Experiment gives AlPO4 (P3121, powder, at 589 nm, in the basal plane) a refractive index of 1.524.
Experiment gives BaCO3 (Pnma, powder, at 589 nm, least principal value) a refractive index of 1.53.
Experiment gives BaSi2O5 (Pnma, at 589 nm, greatest principal value) a refractive index of 1.621.
Experiments find that ZnO (P63mc, at 2000 nm, in the basal plane) has a refractive index of 1.9197.
Experiment gives HgCl2 (Pnma, at 589 nm, greatest principal value) a refractive index of 1.965.
Experiment gives PbSO4 (Pnma, at 589 nm, greatest principal value) a refractive index of 1.894.
Experiment gives LiBaF3 (Pm-3m, powder, at 589 nm) a refractive index of 1.544.
Experiments find that Li3PO4 (Pmn21, at 589 nm, greatest principal value) has a refractive index of 1.567.
Experiments find that Fe0.975Mn0.018Mg0.005Ca0.002CO3 (R-3c, at 589 nm, in the basal plane) has a refractive index of 1.8724.
Experiment gives RbF (Fm-3m, at 589.3 nm) a refractive index of 1.398.
Experiments find that CaSi2(BO4)2 (Pnma, at 589 nm, greatest principal value) has a refractive index of 1.637.
Experiments find that Mg0.57Zn0.43O (Fm-3m, at 400 nm) has a refractive index of 1.89.